Cs₂NaVCl₆'s forbidden gap is 2.64 eV.

How wide is the forbidden gap in CsPbBr0.9Cl2.1? It's 2.72 eV.

CsSnCl1.5Br1.5 is a semiconductor whose forbidden gap is 2.26 eV.

Hg₃Te₂UCl₆ is known to have a forbidden gap of approximately 2.6 eV.